Experimental results

- BaTiO3 (Amm2): Factor by which the permittivity along [001] jumps up on going from tetragonal P4mm (1,500) to cubic Pm-3m (9,130) at the Curie point; cubic divided by tetragonal, from Johnson's 1965 data: value (lab-measured) 6.1 ratio